Experimental results

As measured, Tb2CoGa8 (P4/mmm, powder, tetragonal Ho2CoGa8 type) is found to have a unit cell of a = 4.243 Å, c = 11.043 Å. As measured, Gd3Co0.95Ni1.05 (C2/m) is found to have a unit cell of a = 13.402 Å, b = 3.803 Å, c = 9.534 Å. H10C2IN2Cl3 (C2/c, 293 K) was studied experimentally, and its unit cell equals 12.60 Å³ per atom. As measured, La8NiGe5 (Pmmn) is found to have a unit cell of a = 15.586 Å, b = 18.384 Å, c = 11.351 Å, 29.04 Å³ per atom.